Values from experiment

composition	value (experimental) [m_e]
NbAs (I41md): Cyclotron mass of the electron-like alpha Fermi pocket of semimetallic NbAs under 2.31 GPa of hydrostatic pressure, down from 0.046(3) free-electron masses at ambient pressure	0.041
NbAs (I41md): Cyclotron mass of the hole-like beta Fermi pocket of semimetallic NbAs under 2.31 GPa of hydrostatic pressure, down from 0.029(1) free-electron masses at ambient pressure	0.026